{"formula": "UAlIr (P-62m)", "source": "measured", "saturation moment per atom [μB]": 0.32}
{"formula": "Co (P63/mmc)", "source": "measured", "saturation moment per atom [μB]": 1.72}
{"formula": "Sc0.6Nb0.4Fe2 (P63/mmc, 4 K)", "source": "measured", "saturation moment per atom [μB]": 0.39}
{"formula": "Co1.7Sn (P63/mmc, 10 K)", "source": "measured", "saturation moment per atom [μB]": 0.1185}